| Crystal | E_g (eV) |
|---|---|
| Sc2S3 | 2.8 |
| Cu2BaSnSeS3 | 1.8 |
| Rb2Gd4Cu4S9 | 1.94 |
| SrCuSF | 3.1 |
| ZnS | 3.67 |
| Nd2S3 | 2.65 |
| Mn2Ga2S5 | 1.58 |
| Ag7PbP3S12 | 2.09 |
| LiZnPS4 | 3.38 |
| AgSb0.3Bi2.7S5 | 0.6 |